With a band gap of about 4.08 eV, SnI2(O3F)2 is a wide-gap material. Take the band gap of SnIn4S8 to be around 2.0 eV. Another example is BiSnSbO6, with a band gap of around 2.83 eV. SnMo6Se8 is a metal (Eg = 0 eV). The band gap of Nb5GaSn2 is 0 eV, as it is metallic. What is the band gap of NpRh2Sn? It has none, as it is a metal. Cu2CdSnSe4 is a semiconductor with a band gap of 0.94 eV. How wide is the band gap in Pb0.8Sn0.2S? It's approximately 1.22 eV. For SnI2, Eg = 2.4 eV. It takes 3.62 eV to lift an electron across the band gap of Sn3PO5F.